compound, source, bulk modulus [GPa]
RbCoF3 (Pm-3m), experimental, 80.1
"InSb (F-43m, 0 K)", experimental, 48.1
"Ti2InC (P63/mmc, powder, 211 MAX phase, hexagonal, 300 K)", experimental, 148
"LaSn3 (Pm-3m, 295 K)", experimental, 51.5
"EuFe2As2 (I4/mmm, powder, tetragonal, 300 K)", experimental, 39.3
Al2Si0.935O4.408F1.592H0.408 (Pnma), experimental, 155
"Gd2Mo2O7 (Fd-3m, powder, 295 K)", experimental, 151.8
"Ga2O3 (R-3c, powder)", experimental, 220
"Pd2Mo3N (P4132, powder, cubic, 300 K)", experimental, 333
"Al10Fe2U (Cmcm, give or take 8, by x-ray diffraction under pressure)", experimental, 132
"RbF (Fm-3m, 295 K)", experimental, 27.7
"CaV2O6 (C2/m, powder)", experimental, 49.1
Na2IrO3 (C2/m), experimental, 100.6
"Ni2Mo3C0.52N0.48 (P4132, powder, cubic, 300 K)", experimental, 344
"CsPbBr3 (Pnma, orange 3D perovskite)", experimental, 15
"MgAg0.97Sb (I-4c2, 98% dense)", experimental, 56.5
"GdPd3B0.44 (Pm-3m, powder, cubic, boron-filled Cu3Au type (perovskite-related), 300 K)", experimental, 145
"CeVO4 (I41/amd, powder)", experimental, 112
"BiI3 (R-3, trigonal layered R-3)", experimental, 14
"Sn(Mo3S4)2 (R-3, powder)", experimental, 84
"CrB2 (P6/mmm, powder)", experimental, 230
"Er2Sn2O7 (Fd-3m, powder)", experimental, 193.5
"Cd2O4Si (Fddd, by diffraction, on a single crystal)", experimental, 119.5
KCl (Fm-3m), experimental, 18.2
"Sr2N (R-3m, powder)", experimental, 33
"FeGe (P213, powder, cubic B20, 82 K)", experimental, 147
VFe (Pm-3m), experimental, 176
"SmPO4 (P21/c, polycrystal)", experimental, 127
Mg2SiO4 (Pnma), experimental, 128.8
CuCl (F-43m), experimental, 39.8
Ge4TeSe3 (P63mc), experimental, 20
"CrVO4 (Cmcm, powder, orthorhombic CrVO4-type (phase III), 300 K)", experimental, 63